RbCl is an insulator. Its bandgap is 8.29 eV. It takes 6.53 eV to lift an electron across the bandgap of NH4Zn2BO3Cl2. For TlCl, the bandgap is about 3.2 eV. CsPb2Cl5's bandgap is 4.27 eV.